Ca3Cu2O4Cl2 is characterized by a band gap of around 1.4 eV.

Consider CuGa0.95In0.05Se2, which has a band gap of approximately 1.65 eV.

For CeCu3Al2, the band gap is zero.

CuCl is a wide-gap material with a band gap of about 3.4 eV.